Experimental results

In the laboratory, CuInS2 (I-42d) shows a highest zone-centre phonon of 328 cm⁻¹.

According to lab measurements, Bi2Se3 (Pnma, orthorhombic Pnma (guanajuatite), 10 K) has a highest zone-centre phonon of 170 cm⁻¹.

According to lab measurements, TiFeBiPbO6 (P4mm) has a highest zone-centre phonon of 690.1 cm⁻¹.

In the laboratory, Te (P3221, film, 2.5 nm) shows a highest zone-centre phonon of 149 cm⁻¹.

According to lab measurements, Bi2Se3 (R-3m, at 4 K, by Raman scattering, on a single crystal) has a highest zone-centre phonon of 178 cm⁻¹.

In the laboratory, SnWO4 (Pnna, powder) shows a highest zone-centre phonon of 778 cm⁻¹.